SrGa2O4
Gap: 4.7 eV

Ga0.878In0.122As0.113Sb0.887
Gap: 0.58 eV

La3GaS5O
Gap: 2.3 eV

GaAs0.25Sb0.75
Gap: 0.68 eV